Experimental results

| compound | effective paramagnetic moment [μB], lab-measured |
|---|---|
| Ho2CoGa8 (P4/mmm, along c, from the magnetic susceptibility, on a single crystal) | 10.6 |
| BaDy2O4 (Pnma, up to 300 K, from a Curie–Weiss fit, on a powder) | 10.6 |
| CuGeHo (P63mc) | 10.7 |
| GdScGe (I4/mmm) | 7.8 |
| YbAgGe (P-62m, roughly, fitted above about 20 K, from the magnetic susceptibility, on a single crystal) | 4.4 |
| Er2Be2GeO7 (P-421m, fitted from 150 to 300 K, from a Curie–Weiss fit, on a powder) | 9.66 |
| CeCoGe3 (I4mm, by a Curie–Weiss fit to susceptibility, on a polycrystal) | 2.54 |
| Nd3BWO9 (P63, in the basal plane, fitted from 200 to 300 K, from a Curie–Weiss fit, on a single crystal) | 3.76 |